Energy gap
- Ca6SiGeO2: 0.84 eV
- Pb0.6Ge0.4Se: 0.4 eV
- Na2SrGeS4: 3.8 eV
- Tl2Ge2Se5: 2.0 eV
- Na2MnGe2Se6: 1.93 eV
- K10Zn4Ge4S17: 3.34 eV
- BaCdGeSe4: 1.77 eV
- KLaGeS4: 3.4 eV
- YCr6Ge6: 0 eV
- SrGeO3 (Pm-3m): 2.7 eV